{"formula": "Li2Si2O5 (Ccc2, by magic-angle-spinning NMR, on a synthetic sample, for Si)", "source": "measured", "NMR shielding span [ppm]": 95}
{"formula": "SnF2 (C2/c, at the wider of two tin sites, at room temperature, from NMR spinning-sideband intensities, on a commercial sample, for Sn)", "source": "measured", "NMR shielding span [ppm]": 990}